BaFe₂As₂ is a metallic conductor, and has no energy gap. Ba₂Pt₉B₆ has an energy gap of 0 eV. It is a metal. BaTiS₃ is known to have an energy gap of around 0.3 eV. CsBaAsS₄ is characterized by an energy gap of about 2.91 eV.